According to lab measurements, PbBi4Te4S3 (P-3m1, powder) has a unit cell of a = 4.24 Å, c = 23.12 Å.
According to lab measurements, C18H8N4O2 (P21/c, 296 K) has a unit cell of b = 9.07 Å.
In the laboratory, HoCo0.25Ni0.75C2 (Amm2, 295 K) shows a unit cell of a = 3.53 Å, b = 4.51 Å, c = 6.03 Å.
According to lab measurements, HoMn6Sn6 (P6/mmm) has a unit cell of a = 5.53 Å, c = 9.02 Å.
According to lab measurements, Ag3As0.647Sb0.353S3 (R3c, 299 K) has a unit cell of a = 10.89 Å, c = 8.71 Å.
According to lab measurements, Mn3Si (Fm-3m, powder, cubic AlFe3-type, 300 K) has a unit cell of a = 5.72 Å.
According to lab measurements, C3H12N2CuCl4 (Pnma, orthorhombic layered hybrid perovskite, 300 K) has a unit cell of a = 7.2 Å, b = 18.26 Å, c = 7.51 Å.
According to lab measurements, Ho2O3 (Ia-3) has a unit cell of a = 10.61 Å, 14.9 Å³ per atom.
In the laboratory, SiO2 (P3221) shows a unit cell of a = 4.91 Å, c = 5.41 Å, 12.6 Å³ per atom.
In the laboratory, Si2N2O (Cmc21) shows a unit cell of a = 8.84 Å, b = 5.47 Å, c = 4.83 Å.
In the laboratory, H12C6SN2O4 (P212121, 173 K) shows a unit cell of a = 6.24 Å, b = 9.75 Å, c = 15.95 Å, 9.7 Å³ per atom.
In the laboratory, PrRhIn2 (Cmcm, polycrystal) shows a unit cell of a = 4.44 Å.
According to lab measurements, Te3Cl2 (P21/c) has a unit cell of b = 8.63 Å.
According to lab measurements, Eu3TaAs3O (Pnma) has a unit cell of a = 6.33 Å, b = 10.62 Å, c = 12.8 Å, 26.9 Å³ per atom.
In the laboratory, SnHg7P4Br6 (P213) shows a unit cell of a = 12.49 Å, 27.1 Å³ per atom.
In the laboratory, Ag2MgInF7 (Imma, powder) shows a unit cell of a = 7.5 Å, b = 10.62 Å, c = 7.83 Å.
In the laboratory, Cd2H5C2S2N5O8 (P-1, 293 K) shows a unit cell of 10.6 Å³ per atom.
In the laboratory, C21H15NO8 (P1, 294 K) shows a unit cell of 10.1 Å³ per atom.
According to lab measurements, Mn2SnS4 (Cmmm) has a unit cell of a = 7.41 Å, b = 10.47 Å, c = 3.67 Å.
According to lab measurements, LiCaCoF6 (P-31c, powder) has a unit cell of a = 5.1 Å.
In the laboratory, AgH5C3SO2 (P21/c, 293 K) shows a unit cell of 11.0 Å³ per atom.
According to lab measurements, NbS2 (P63/mmc) has a unit cell of a = 3.35 Å, c = 17.94 Å, 29.1 Å³ per atom.
In the laboratory, UPClO4 (Cmcm) shows a unit cell of a = 5.23 Å, b = 11.71 Å, c = 7 Å.
In the laboratory, C5H5BrIN (Pca21, 85 K) shows a unit cell of a = 14.29 Å, b = 4.83 Å, c = 10.95 Å.
According to lab measurements, ZnFe2O4 (Fd-3m, polycrystal) has a unit cell of a = 8.46 Å.
In the laboratory, NaAgIn2GeS6 (Cc, 293 K) shows a unit cell of b = 7.63 Å.
According to lab measurements, GdPt0.941Zn1.059 (Pnma) has a unit cell of a = 6.95 Å, b = 4.2 Å, c = 8.05 Å.
According to lab measurements, Ga2I3 (P21/c) has a unit cell of b = 8.71 Å, c = 13.45 Å.
According to lab measurements, C10H7 (P-1, 123 K) has a unit cell of 9.6 Å³ per atom.
In the laboratory, BC2N (Fd-3m) shows a unit cell of a = 3.64 Å.
In the laboratory, MnF2 (P42/mnm) shows a unit cell of a = 4.87 Å, c = 3.31 Å, 13.1 Å³ per atom.
According to lab measurements, InCuSe2 (I-42d, powder) has a unit cell of a = 5.78 Å, c = 11.63 Å.